The bandgap of bismuth titanate niobate is approximately 3.1 eV. TiSnO3 ($E_g$ = 1.82 eV) is a semiconductor. TiGa3 has no bandgap: it is a metal. It takes 3.79 eV to lift an electron across the bandgap of K0.8Ti1.73Li0.27O4.